Consider AlSb, which has a bandgap of 1.6 eV.

Ge2Sb2Te5 is characterized by a bandgap of 0.5 eV.

What is the bandgap of LaSb2? It has none, as it is a metal.

What is the bandgap of SbTaO4? It is approximately 3.7 eV.

With a bandgap of about 1.82 eV, KSb5S8 is a semiconductor.

CeAgSb2 has no bandgap: it is a metal.

Mg3Sb1.5Bi0.5 has a 0.28 eV bandgap.

InSbSe3 is characterized by a bandgap of around 1.1 eV.

For PbSb2S4, Eg = 1.13 eV.

It takes around 2.71 eV to lift an electron across the bandgap of Bi3SbO7.